Consider CdSe, which has a band gap of around 1.74 eV. Consider Nd4Se3O4, which has a band gap of 1.87 eV. Eg(GaSe0.32Te0.68) = 1.77 eV. It takes about 1.2 eV to lift an electron across the band gap of ZrSe2.